Another example is YbSe, with a band gap of about 1.35 eV. For YbNbO₄, the band gap is 4.9 eV. The band gap of Yb₃In₃Ge₂Au is 0 eV, as it is metallic. For YbTe, the band gap is about 1.8 eV. Yb₂Ni₁₂P₇ is a metal, with no band gap. $E_g$(Yb₂O₃) = 4.9 eV.